For PrAu2Si2, the band gap is zero.

The accepted value for the band gap of Rb2Au2I6 is around 1.11 eV.

What is the band gap of ScAu? It has none, as it is a metal.

EuAu5 has no band gap: it is a metal.

What is the band gap of YGeAu? It has none, as it is a metal.

V3Au has a band gap of 0 eV. It is a metal.